Cs2LiVO4 has a 3.7 eV band gap.

How wide is the band gap in Lu0.5Er0.5VO4? It's 3.68 eV.

Rubidium metavanadate (RbVO3) possesses a band gap of 3.1 eV.

VNi2Al is a metallic conductor, and has no band gap.

The band gap of vanadium disilicide is 0 eV, as it is metallic.

For vanadium arsenide, the band gap is zero.

What is the band gap of V3Au? It has none, as it is a metal.

Vanadium diboride is metallic, so its band gap is 0 eV.

Na2CaV4O12 has a band gap of around 2.92 eV.

Lu0.5Tm0.5VO4 is a wide-gap material whose band gap is around 3.66 eV.